Measured properties

In the laboratory, MgSiO3 (Pnma, powder, perovskite, 300 K) shows a bulk modulus of 261 GPa.
According to lab measurements, ZrV2 (Fd-3m) has a bulk modulus of 135.1 GPa.
According to lab measurements, BaAl9Fe2 (P6/mmm, powder, 295 K) has a bulk modulus of 75 GPa.
According to lab measurements, CrCuO2 (R-3m, powder) has a bulk modulus of 156.7 GPa.
In the laboratory, LaCo5 (P6/mmm, powder, hexagonal CaCu5-type, 300 K) shows a bulk modulus of 104 GPa.
In the laboratory, Si3N4 (P63/m) shows a bulk modulus of 270 GPa.
In the laboratory, Nb2AlC (P63/mmc) shows a bulk modulus of 209 GPa.
In the laboratory, EuTe (Fm-3m) shows a bulk modulus of 40 GPa.
According to lab measurements, SmS (Fm-3m) has a bulk modulus of 42 GPa.
According to lab measurements, LiNiPO4 (Pnma, powder) has a bulk modulus of 94 GPa.
According to lab measurements, ZnO (P63mc, powder, wurtzite (B4), 300 K) has a bulk modulus of 136 GPa.
In the laboratory, PbBiO2Cl (I4/mmm, powder, tetragonal Sillen X, 300 K) shows a bulk modulus of 56 GPa.
In the laboratory, LaNbO4 (C2/c) shows a bulk modulus of 111 GPa.
In the laboratory, Np (Pnma, polycrystal, 298 K) shows a bulk modulus of 117 GPa.
In the laboratory, Cu12Sb4S13 (I-43m, cubic tetrahedrite, low-pressure region) shows a bulk modulus of 56.4 GPa.
According to lab measurements, Sr2MgSi2O7 (P-421m) has a bulk modulus of 107 GPa.